Cerium nickel borocarbide (CeNi₂B₂C) has no band gap: it is a metal.

Y₂I₂C₂ is a metallic conductor, and has no band gap.

RbCdCO₃F is known to have a band gap of 5.35 eV.

For Pb3.0SBr1.2I2.8, E_g = 2.26 eV.